Lu0.5Pr0.5VO4 exhibits a bandgap of approximately 3.21 eV.

LuAu is a metal, with no bandgap.

For LuI3, the bandgap is 4.2 eV.

LuPd3 is a metal, with no bandgap.